Band gap
- PrCu₂Si₂: 0 eV
- PrNi₅: 0 eV
- Pr₂Rh₃Ge₅: 0 eV
- Pr₂TeO₆: 3.7 eV
- rubidium hexaiodoplatinate(IV): 1.33 eV
- UPt₂Si₂: 0 eV